Band gap
- Fe2SiSe4: 0.66 eV
- Cd4GeSe6: 1.77 eV
- RhSe3: 0.7 eV
- titanium diselenide: 0.08 eV
- zirconium diselenide: 1.2 eV
- germanium(IV) selenide (GeSe2): 2.5 eV
- silver indium diselenide: 1.23 eV
- Rb2Cd(SeO3)2: 4.75 eV
- GaV4Se8: 0.17 eV
- CsNi2Se2: 0 eV